Experimental results

- Mn2AlB2 (Cmmm, 5 K): Saturation magnetization at 5 K, averaged per Mn or Fe atom, with 54% of the Mn in Mn2AlB2 replaced by Fe: value (experimental) 0.23 muB per metal atom
- Fe3Ge (Fm-3m): Ferromagnetic moment per metal atom (mean over Fe and Ni) of bcc-based cubic (Fe1-xNix)3Ge with half of the Fe replaced by Ni (x = 0.5); down from 1.6 muB at x = 0.15: value (experimental) 1.2 muB per metal atom